Table 8. Band gap of some solids
Material	Eg (eV)
BaGeOS2	4.43
ZnFe4CoO8	1.31
Tm2O3	5.4
Bi4ClI3O4	1.81
YVO3	1.7
Na2Ti6O13	3.5